Al₂₃O₂₇N₅ has a forbidden gap of 6.2 eV.

Sr3.00N0.97O0.050Bi1.060 is a semiconductor whose forbidden gap is 0.89 eV.

Cuprous nitride exhibits a forbidden gap of about 1.75 eV.

Consider Li₃CaMnN₃, which has a forbidden gap of 1.19 eV.